## MoTe2 (P63/mmc): Pressure derivative K0' of the bulk modulus of 2H-MoTe2, from a third-order Birch-Murnaghan fit of volume against pressure in the semiconducting range below about 10 GPa, with K0 = 39.41 GPa (positive: stiffens under compression)
Experimental results
value: 9.06 1

## NbC (Fm-3m, 295 K): Pressure derivative of the bulk modulus, dB/dP at zero pressure (positive: stiffens under compression), from the room-temperature compression curve up to 38.0 GPa, fitted together with B0 = 281(6) GPa; uncertainty 1.5
Experimental results
value: 6.2 1

## WB3 (P63/mmc, polycrystal, 300 K): Site preference of W vacancies in W-deficient, boron-rich WB3+x (refined as WB5.14): fraction of the W 2b sites (0,0,1/4) that lack W (0 = no vacancies), against about 0.17 on the other W site, 2d. Most of the vacated 2b sites hold a B3 trimer (occupancy 0.3735) and are not empty
Experimental results
value: 0.441 1

## FePt (P4/mmm, powder, L1_0 tetragonal, 300 K): K' from third-order Birch-Murnaghan fit to measured P-V data
Experimental results
value: 4.5 1

## Ca3Al2Si3O12 (Ia-3d, ceramic, cubic garnet, 300 K): isothermal KT0', 3rd order Birch-Murnaghan with KT0 fixed at 166.5 GPa
Experimental results
value: 4.9 1

## Au (Fm-3m): Volume size factor of dilute substitutional Cu in fcc Au, (1/V)(dV/dx) per unit atomic fraction x of Cu; negative means that Cu contracts the Au lattice (about 0.28% in volume per 1 at.% Cu)
Experimental results
value: -0.2781 1

## CuBr (F-43m, 10 K): Mode Grüneisen parameter -dln(omega)/dlnV of the bare zone-centre LO phonon of zincblende CuBr, from hydrostatic pressure (volume strain, not biaxial) at 10 K with a bulk modulus of 36.6 GPa; positive means the mode softens as the volume expands
Experimental results
value: 1.31 1

## Os (P63/mmc, 300 K): Mode Grüneisen parameter, -dln(frequency)/dln(volume), of the Raman-active E2g phonon under hydrostatic compression at 300 K, from the measured initial pressure slope and a bulk modulus of 400 GPa; positive means the mode stiffens as the volume shrinks
Experimental results
value: 1.77 1

## Pd (Fm-3m, 1273 K): Minus the base-10 logarithm of the activity coefficient of V at infinite dilution in solid Pd at 1273 K, relative to pure V metal (positive means dissolving V is more favourable than in an ideal solution; uncertainty 0.08)
Experimental results
value: 5.93 1

## Al2O3 (R-3c, polycrystal, 295 K): Pressure derivative dG/dP of the isotropic shear modulus at zero pressure and room temperature, from sound speeds up to 10 GPa (G0 = 162 GPa); positive means stiffening under pressure
Experimental results
value: 1.9 1

## BeSe (F-43m): Volume of zinc-blende BeSe, as a fraction of its zero-pressure volume (Vt/V0), at which it changes to the NiAs structure (P63/mmc) under compression
Experimental results
value: 0.715 1

## Fe3Sn2 (R-3m, powder, 300 K): Pressure derivative K0' = dK/dP of the bulk modulus from a third-order Birch-Murnaghan fit to the measured cell volume of rhombohedral Fe3Sn2 at 300 K (positive means stiffening on compression; uncertainty 1, fitted with K0 = 79 GPa)
Experimental results
value: 7 1

## GaCuO2 (R-3m, 3-layer polytype): Isothermal mode Grüneisen parameter (B0/ω)(dω/dP) of the Eg Raman mode (368 cm-1) of delafossite CuGaO2, from its measured pressure shift; positive means stiffening under compression
Experimental results
value: 1.53 1

## Ti2InC (P63/mmc, powder, 295 K): Pressure derivative of the bulk modulus, K0' = dK/dP, from a Birch-Murnaghan fit (K0 = 148 GPa) to the cell volume under quasi-hydrostatic compression from 0 to 53 GPa at room temperature; positive means stiffening under pressure
Experimental results
value: 4.2 1

## EuCoGe3 (I4mm, powder, BaNiSn3-type tetragonal, 300 K): B0' at zero pressure, third-order Birch-Murnaghan
Experimental results
value: 5.58 1

## Cr (Im-3m, powder, 295 K): Pressure derivative of the bulk modulus, dK/dP at zero pressure, of bcc Cr at room temperature, from a third-order Birch-Murnaghan fit (K0 = 185 GPa) to quasi-hydrostatic compression up to 131 GPa; positive means stiffening under pressure
Experimental results
value: 4.74 1

## NaAlSi (P4/nmm, powder, 295 K): Fractional coordinate z of Si (site 2c, Al plane at z = 0) under a pressure of 2.2 GPa at room temperature (absolute value; up from 0.20999 at 0.25 GPa)
Experimental results
value: 0.21234 1

## Mg (P63/mmc, powder, 300 K): Pressure derivative dB/dP of the isothermal bulk modulus of hcp Mg at zero pressure and 300 K, from a Birch-Murnaghan fit with B0 = 32.5 GPa over the hcp range; positive means stiffening (uncertainty ±0.05; a Vinet fit to the same data gives 4.56)
Experimental results
value: 4.05 1

## C10H8 (P21/c): Mode Grüneisen parameter -dlnν/dlnV of the intermolecular Raman mode at 107 cm-1 (ambient), from its shift under pressure; positive = stiffens on compression
Experimental results
value: 2.9 1

## KCaPO4 (P-3m1, powder, trigonal low-pressure phase): K0', third-order Birch-Murnaghan
Experimental results
value: 4.03 1

## BN (P63/mmc, powder): Pressure derivative dK/dP at zero pressure of the isothermal bulk modulus of hexagonal BN at room temperature, from a third-order Birch-Murnaghan fit over 0-9.5 GPa of hydrostatic pressure with K0 = 27.4 GPa; positive means stiffening on compression (uncertainty 0.8)
Experimental results
value: 11.4 1

## LiF (Fm-3m): Exponent b of the Simon-Glatzel law Tm = T0(1 + P/a)^b, with a = 1.2306 GPa and T0 = 1113 K, fitted over the whole range to melting temperatures of rock-salt LiF measured up to 100 GPa; the melting point rises with pressure, ever more slowly
Experimental results
value: 0.2384 1

## Si (Fd-3m): Crystal volume change per Sb atom substituted in Si, divided by the volume of one Si atom (dV/V0, positive = expansion), from the lattice parameter's slope with concentration near 1e19 Sb/cm3 and above
Experimental results
value: 0.42 1

## NaCl (Fm-3m, polycrystal, 295 K): Logarithmic slope d ln(thermal conductivity)/d ln(density) of rock-salt (B1) NaCl compressed from ambient pressure to about 28 GPa at room temperature; positive means conductivity rises on compression (±0.2)
Experimental results
value: 5.5 1

## TlInTe2 (I4/mcm, powder, tetragonal TlSe-type (B37)): B0' from third-order Birch-Murnaghan fit
Experimental results
value: 7.3 1

## Mg (P63/mmc, powder, hcp, 300 K): B0' from earlier compression measurements
Experimental results
value: 4.05 1

## Ir2P (Fm-3m, powder, cubic anti-fluorite (CaF2-type), 300 K): B0' from third-order Birch-Murnaghan fit
Experimental results
value: 6.4 1

## YGa2 (P6/mmm, powder): Axial ratio c/a at a pressure of 8 GPa, just after the isostructural collapse to the low-c/a AlB2-type phase (0.977 at zero pressure, 0.949 at 6.32 GPa before the collapse)
Experimental results
value: 0.847 1

## In (I4/mmm, powder, 78 K): axial ratio c/a of the face-centred tetragonal cell (1 for fcc) at 78 K, in In with 3.002 at.% Sn
Experimental results
value: 1.0938 1

## SnO2 (P42/mnm): Mode Grüneisen parameter (B/ω)(dω/dP) of the B2g Raman mode near 777 cm-1 under hydrostatic pressure (positive: frequency rises under compression)
Experimental results
value: 1.56 1

## Ta (Im-3m, 295 K): Electrical resistance of tantalum at room temperature under a nominal pressure of 50,000 kg/cm2 (4.9 GPa on Bridgman's 1952 scale), as the ratio R/R0 to its resistance at 1 atm (below 1 means pressure lowers it; resistance, not corrected to resistivity)
Experimental results
value: 0.929 1

## CeRuPO (P4/nmm): Axial ratio c/a of tetragonal CeRuPO at ambient pressure, the start of a compression run in which it falls linearly to 2.024 at 5.9 GPa
Experimental results
value: 2.051 1